Consider MgYb2S4, which has a band gap of approximately 2.5 eV.

The accepted value for the band gap of Mg2SiO4 is approximately 8.7 eV.

MgTe possesses a band gap of approximately 3.5 eV.

LiMgVO4 possesses a band gap of about 3.43 eV.

Cd0.56Mg0.44Se's band gap is 2.7 eV.

Mg2YVO6 is a semiconductor with a band gap of about 2.9 eV.

Ba1.9Eu0.1MgSi2O7 has a band gap of 6.89 eV.

MgB7 is known to have a band gap of 1.9 eV.

Zn0.95Mg0.05O has a band gap of 3.26 eV.

Mg2Ge0.4Si0.6 exhibits a band gap of around 0.75 eV.